Experimental results

By experiment, one obtains for Ba2MnNiClF7 (P21/m) a unit cell of 16.18 Å³ per atom.
By experiment, one obtains for CuH14C5N2Cl4 (P212121, 298 K) a unit cell of a = 8.972 Å, b = 9.945 Å, c = 13.753 Å, 11.80 Å³ per atom.
By experiment, one obtains for Hf0.93Y0.07O1.965 (Pca21, doped, polar orthorhombic) a unit cell of b = 5.08 Å, c = 5.08 Å.
Measurements on Tm2Ni0.93Si2.93 (P6/mmm, 295 K) yield a unit cell of a = 3.936 Å, c = 3.953 Å.
By experiment, one obtains for Nb3Te4ClO15 (C2/c, 293 K) a unit cell of 15.29 Å³ per atom.
Measurements on TaFe(PbO3)2 (R3m, 10 K) yield a unit cell of a = 5.662 Å, c = 6.941 Å.
Measurements on Mg0.90Fe0.11Al1.99O4 (Fd-3m, 296 K) yield a unit cell of a = 8.094 Å.
By experiment, one obtains for Zr5Cu0.953Sn3 (P63/mcm) a unit cell of a = 8.6 Å, c = 5.868 Å.
Measurements on Sr2PdO3 (Immm, powder, 295 K) yield a unit cell of a = 3.531 Å.
By experiment, one obtains for LuInAu2 (Fm-3m) a unit cell of a = 6.822 Å.
By experiment, one obtains for CsAuSe3 (C2/c) a unit cell of 31.67 Å³ per atom.
By experiment, one obtains for C8H16Ag2N8Pt (P-1, 90 K) a unit cell of 10.75 Å³ per atom.